$E_g$(GdNbO4) = 4.93 eV.

The conduction band of YFeO3 lies 2.6 eV above its valence band.

SrGe2O3S2 is known to have a band gap of 3.73 eV.

LiVO3 ($E_g$ = 3.1 eV) is a wide-gap material.